The energy gap of NdMo₆Se₈ is 0 eV, as it is metallic. Gd₂MoO₆ ($E_g$ = 3.28 eV) is a wide-gap material. Another example is NaEr(MoO₄)₂, with an energy gap of 3.69 eV. Cadmium telluromolybdate is characterized by an energy gap of approximately 3.59 eV. Mo₂GaC is a metal, with no energy gap. With an energy gap of 1.0 eV, molybdenum ditelluride (MoTe₂) is a semiconductor. LiMo₆Se₈ has no energy gap: it is a metal. MoIr is a metal ($E_g$ = 0 eV). MoC0.5 is metallic, so its energy gap is 0 eV. The valence and conduction bands of Ca0.95Mn0.05MoO4 are separated by around 3.76 eV.